Table 1. Energy gap of some solids
Material	E_g (eV)
sodium metathioantimonite (NaSbS₂)	1.73
cesium silver antimony bromide	1.64
cobalt diantimonide	0.17
Rb₄CuSb₂Cl₁₂	0.9
Ba₃SnSb₂Se₈	0.97
Bi0.6Sb1.4Te3	0.18